Band gap
- BaOs4Sb12: 0 eV
- PrOs4Sb12: 0 eV
- HfOs2: 0 eV
- Sb2Os: 0.2 eV
- TiOsP: 0 eV
- Sc6OsTe2: 0 eV
- La2IOs2: 0 eV
- OsP2: 1.2 eV
- OsAs2: 0.9 eV
- OsS2: 2.0 eV